SrPd2Bi2
Band gap: 0 eV

Cs3Bi0.8Sb1.2Br9
Band gap: 2.45 eV

Mg3Sb1.5Bi0.5
Band gap: 0.28 eV

BiPO4 (P21/c)
Band gap: 3.85 eV